With a band gap of 2.3 eV, La3GaS5O is a semiconductor. La2O3 is characterized by a band gap of 6.0 eV.